E_g(Cu₃BiS₃) = 1.2 eV.

With a band gap of approximately 1.38 eV, Pb₁₄As₆S₂₃ is a semiconductor.

Ti₃S is a metal (E_g = 0 eV).

The band gap in CuIn₅S₈ amounts to approximately 1.3 eV.

B₂S₃ is known to have a band gap of 3.7 eV.

Li₄CdSn₂S₇ is a semiconductor with a band gap of around 2.59 eV.

With a band gap of approximately 2.29 eV, ZnIn₂S₄ (hexagonal) is a semiconductor.

Going from SnS0.4Se1.6 to K₃Cu₃Th₂S₇, the band gap rises from 1.41 eV to 2.49 eV.

Take the band gap of Tl₄SiS₄ to be 2.2 eV.